The band gap in copper magnesium tin sulfide amounts to approximately 1.6 eV.

The band gap of CeMg is 0 eV, as it is metallic.

What is the band gap of LuRh₅? It has none, as it is a metal.

Lu₂EuSe₄ possesses a band gap of around 1.7 eV.

For Lu₂SO₂, Eg = 4.48 eV.

Os₂Lu is metallic, so its band gap is 0 eV.

Lutetium triiodide (LuI₃) has a band gap of 4.2 eV.

The band gap of Lu0.5Sc0.5FeO3 is 1.75 eV.

With a band gap of about 5.53 eV, LuGG is an insulator.

What is the band gap of LuLF (LiLuF₄)? It is 11.0 eV.